Measured properties

In the laboratory, Mg0.1Cd0.9CO3 (R-3c) shows a unit cell of a = 4.89 Å, c = 16.19 Å.
According to lab measurements, NiSi2 (Fm-3m, cubic Fm-3m) has a unit cell of a = 5.41 Å.
In the laboratory, GaSe (P63/mmc) shows a unit cell of a = 3.75 Å, c = 15.92 Å, 24.2 Å³ per atom.
According to lab measurements, Li5FeO4 (Pbca) has a unit cell of a = 9.16 Å, b = 9.22 Å, c = 9.21 Å, 9.7 Å³ per atom.
According to lab measurements, YbB2 (P6/mmm) has a unit cell of a = 3.25 Å, c = 3.73 Å, 11.4 Å³ per atom.
According to lab measurements, TiNbO4 (P42/mnm) has a unit cell of c = 2.99 Å.
According to lab measurements, BaPd3P (I41md, powder, 293 K) has a unit cell of a = 8.93 Å, c = 19.56 Å.
According to lab measurements, Ti0.51Fe0.49 (Pm-3m, B2 (CsCl type)) has a unit cell of a = 2.98 Å.
According to lab measurements, BaAl2O4 (P63) has a unit cell of a = 10.47 Å, c = 8.82 Å, 15.0 Å³ per atom.
In the laboratory, NdTaO4 (C2/c, ceramic, M-type fergusonite, I2/a, I2/a setting) shows a unit cell of a = 5.52 Å, b = 11.25 Å, c = 5.12 Å.
In the laboratory, Ba2InSbTe5 (Pnma, 153 K) shows a unit cell of a = 13.78 Å, b = 4.57 Å, c = 20.18 Å.
In the laboratory, MoP2 (C2/m) shows a unit cell of c = 7.47 Å.
According to lab measurements, CoP3H16N4O11 (P21) has a unit cell of 8.9 Å³ per atom.
According to lab measurements, Ca5P3O12F (P63/m) has a unit cell of a = 9.37 Å, c = 6.88 Å, 12.5 Å³ per atom.
According to lab measurements, EuPd2Ge2 (I4/mmm, ThCr2Si2-type tetragonal) has a unit cell of a = 4.38 Å, c = 10.07 Å.
According to lab measurements, Mo2S3 (P21/m) has a unit cell of 16.5 Å³ per atom.
In the laboratory, Na2CO3 (C2/m) shows a unit cell of 11.5 Å³ per atom.
According to lab measurements, CI4 (I-42m, powder, 298 K) has a unit cell of a = 6.42 Å, c = 9.58 Å.
According to lab measurements, SiNiH24C6N6F6 (P6322, 291 K) has a unit cell of a = 9.17 Å, c = 9.76 Å, 8.1 Å³ per atom.
According to lab measurements, CsAgUS3 (Cmcm, 153 K) has a unit cell of b = 15.17 Å.
According to lab measurements, W (Im-3m, 298 K) has a unit cell of a = 3.16 Å, 15.8 Å³ per atom.
According to lab measurements, C12H30I4N2 (C2/m, 295 K) has a unit cell of a = 25.96 Å, b = 7.56 Å, c = 5.83 Å.
In the laboratory, Mn13Al4Si2Sb2O28 (C2/m) shows a unit cell of 11.7 Å³ per atom.
According to lab measurements, Tb2Pd1.25Ge2.75 (P6/mmm) has a unit cell of a = 4.23 Å, c = 3.94 Å.
According to lab measurements, Ga2H12C3Se7N2 (P21, 293 K) has a unit cell of 14.6 Å³ per atom.
In the laboratory, ScFeGe (P-62m, powder, 2 K) shows a unit cell of a = 6.53 Å, c = 3.87 Å.
In the laboratory, Ca2RuO4 (Pbca, S-Pbca orthorhombic layered perovskite) shows a unit cell of b = 5.59 Å, c = 11.77 Å.
In the laboratory, C18H16O2 (C2/c, 293 K) shows a unit cell of a = 26.69 Å, b = 7.59 Å, c = 16.81 Å.
In the laboratory, C2H5O2N (P21, 100 K) shows a unit cell of 7.7 Å³ per atom.
According to lab measurements, HoTaO4 (P2/c, powder, 300 K) has a unit cell of b = 5.45 Å.
In the laboratory, KV2H6C2P2O10 (P-1, 293 K) shows a unit cell of 11.7 Å³ per atom.
In the laboratory, Os (P63/mmc) shows a unit cell of a = 2.74 Å, c = 4.32 Å, 14.0 Å³ per atom.